Zinc tin diarsenide is a semiconductor. Its band gap is 0.7 eV.

SnP2S6 is a semiconductor with a band gap of approximately 2.3 eV.

The valence and conduction bands of Cs2HgSn3Se8 are separated by approximately 1.96 eV.

The band gap of Ni2SnU2 is 0 eV, as it is metallic.

Ba4Ga4SnSe12 is a semiconductor with a band gap of about 2.16 eV.

For zirconium nickel tin (ZrNiSn), the band gap is approximately 0.46 eV.